Measured properties

LaCuO3 (R-3c, powder): Volume per formula unit of the tetragonal perovskite form of LaCuO3 (refined in P4/m, slightly oxygen-deficient at LaCuO2.95); the volume itself, not its change from the rhombohedral R-3c form | lab-measured | value 57.938 A^3
ZnCl2 (Pna21): Measured volume of four formula units (one cell) of ZnCl2 in the I-42d (α) form, against 303.59 A^3 for four formula units in the Pna21 (δ) form | lab-measured | value 301.46 A^3
LaNbO4 (C2/c, polycrystal, 98% dense): Unit-cell volume (4 formula units) of monoclinic LaNbO4 with 15% of Nb replaced by As, at room temperature (undoped: 332.79 A^3) | lab-measured | value 333.4 A^3
LaGaO3 (R-3c): Volume of one LaO12 polyhedron (volume per formula unit less the GaO6 octahedron) in R-3c LaGaO3 at a hydrostatic pressure of 8.127 GPa; absolute value, down from 48.024 A^3 at 2.356 GPa | lab-measured | value 46.745 A^3
Al2SiO5 (Pnnm): Unit-cell volume of andalusite (four formula units) at a hydrostatic pressure of 9.828 GPa, down from 341.926 A^3 at 1 bar | lab-measured | value 323.28 A^3
FeCo2Ge (Fm-3m, polycrystal): Cubic unit-cell volume of Co2Fe(Ge1-xSix) with all Ge replaced by Si (x = 1); it falls with Si content from 185.2 A^3 at x = 0 | lab-measured | value 178.5 A^3
C22H14 (P-1, powder): Unit-cell volume (two molecules) of pentacene at 1.99 GPa hydrostatic pressure, down from 690.13 A^3 at ambient pressure | lab-measured | value 618.24 A^3
MgSO4 (Cmcm, powder, 295 K): Unit-cell volume (four formula units) of alpha-MgSO4 under a hydrostatic pressure of 6.36 GPa at room temperature, down from 265.55 A^3 at zero pressure | lab-measured | value 245.7 A^3
Ba(NiAs)2 (I4/mmm, 300 K): Volume of the tetragonal unit cell (two formula units) at 300 K with P replacing 13% of the As in BaNi2As2, the solubility limit; it falls monotonically from 199.9 A^3 in the undoped crystal | lab-measured | value 198.1 A^3
Li3P (P63/mmc, powder): Volume per formula unit of hexagonal Li3P compressed to 1.54 GPa (the source compares it with an earlier ambient-pressure value of 60.04 A^3) | lab-measured | value 57.48 A^3
PtO2 (P42/mnm): Unit-cell volume (two formula units) of PtO2 in the orthorhombic CaCl2-type phase (beta-PtO2, Pnnm), the distorted form of rutile (absolute value) | lab-measured | value 63.9 A^3
AgC4N3 (Ima2, powder): Volume of the conventional Ima2 cell (4 formula units) under a hydrostatic pressure of 0.615 GPa, down from 504.33 A^3 at 0.118 GPa | lab-measured | value 489.77 A^3
Ta3AlC2 (P63/mmc, powder): Unit-cell volume (two formula units) with 40% of the Ta replaced by Ti, (Ta0.6Ti0.4)3AlC2; smaller than the 158.73 A^3 reported earlier for pure Ta3AlC2 | lab-measured | value 156 A^3
KBe2BO3F2 (R32, 291.4 K): Volume of the hexagonal cell (six formula units, twice as many as in the usual R32 phase) of the centrosymmetric R-3c polymorph of KBe2BO3F2 at 291.4 K | lab-measured | value 634.27 A^3
ScF3 (Pm-3m, powder, 298 K): Cubic unit-cell volume at room temperature and ambient pressure with 20% of Sc replaced by Zr (charge balanced by interstitial F); smaller than the 64.640 A^3 of undoped ScF3 | lab-measured | value 64.138 A^3
CuSeO3 (Pnma): Volume of the 20-atom unit cell of perovskite Se1-xTexCuO3 with no Te (x = 0); it rises to 245 A^3 with all Se replaced by Te | lab-measured | value 231 A^3